{"formula": "Sr3Ir2O7 (C2/c, monoclinic bilayer Ruddlesden-Popper)", "source": "experimental", "magnetic order": "antiferromagnetic"}
{"formula": "CsNiF3 (P63/mmc, at low temperature)", "source": "experimental", "magnetic order": "ferrimagnetic"}
{"formula": "ErRh2Si2 (I4/mmm, of the Er moments, with k = (0, 0, 1), at 4.2 K, by neutron diffraction, on a polycrystal, for Er)", "source": "experimental", "magnetic order": "antiferromagnetic"}
{"formula": "EuAl2Ga2 (I4/mmm, in a cycloidal pattern, at 1.5 K, by neutron diffraction, on a powder)", "source": "experimental", "magnetic order": "antiferromagnetic"}
{"formula": "GeNdSc (I4/mmm, by neutron diffraction, on a powder, at low temperature)", "source": "experimental", "magnetic order": "ferromagnetic"}
{"formula": "GdGePt (Pnma, at low temperature)", "source": "experimental", "magnetic order": "antiferromagnetic"}
{"formula": "MnTe (P63/mmc, hexagonal NiAs-type (alpha-MnTe))", "source": "experimental", "magnetic order": "antiferromagnetic"}
{"formula": "YFe2Si2 (I4/mmm, by magnetic measurements)", "source": "experimental", "magnetic order": "none"}
{"formula": "Ba2NiTeO6 (R-3m, powder, trigonal R-3m perovskite-like)", "source": "experimental", "magnetic order": "antiferromagnetic"}
{"formula": "BaNd2ZnO5 (I4/mcm, at 0.75 K, by neutron diffraction, on a powder)", "source": "experimental", "magnetic order": "antiferromagnetic"}
{"formula": "RhSnU (P-62m, at low temperature)", "source": "experimental", "magnetic order": "ferromagnetic"}
{"formula": "UAl3Ni2 (P6/mmm, of the U moments, an incommensurate wave with k = (0.39, 0, 1/2), at 1.8 K, by neutron diffraction, on a single crystal, for U)", "source": "experimental", "magnetic order": "antiferromagnetic"}
{"formula": "U2Fe3Ge (P63/mmc, of the U moments, by magnetisation measurements, on a single crystal, for U)", "source": "experimental", "magnetic order": "ferromagnetic"}
{"formula": "HoMo6S8 (R-3, of the Ho moments, at low temperature, for Ho)", "source": "experimental", "magnetic order": "ferromagnetic"}
{"formula": "EuZnSb2 (P4/nmm, tetragonal ZrCuSiAs type)", "source": "experimental", "magnetic order": "antiferromagnetic"}
{"formula": "BaHo2O4 (Pnma, in up-down chains, with one Ho site of two disordered, at 0.2 K, by neutron diffraction, on a powder)", "source": "experimental", "magnetic order": "antiferromagnetic"}